ScV0.4P0.6O4
Gap: 3.61 eV

Lu0.5Ho0.5VO4
Gap: 3.68 eV

vanadium trioxide (V2O3)
Gap: 0.6 eV

V5Al8
Gap: 0 eV

V2PO5
Gap: 0.48 eV

BaV2SeO8
Gap: 2.13 eV